Band gap
- cupric tungstate: 2.3 eV
- RbTiPO5: 3.35 eV
- barium titanate: 3.22 eV
- GeFe2O4: 2.3 eV
- nickel(II) niobate (NiNb2O6): 2.2 eV
- gadolinium gallium garnet (Gd3Ga5O12): 5.7 eV
- Bi2Pd(SeO3)4: 2.06 eV
- TiO2 (rutile): 3.0 eV
- silicon(IV) oxide (SiO2): 9.0 eV
- calcium copper oxychloride (Ca2CuO2Cl2): 2.04 eV